Table 9. Energy gap of some solids
Material	$E_g$ (eV)
barium monoselenide (BaSe)	3.7
Li2CdSnSe4	2.2
ZnSe0.91Te0.09	2.42
RbAgSe4	1.58